BiMnVO5 has a wider band gap (1.8 eV) than TbMn2O5 (1.4 eV). The accepted value for the band gap of NaSn0.5Mn0.5S2 is 0.7 eV. The band gap in Cs2MgSn3Se8 amounts to 1.92 eV.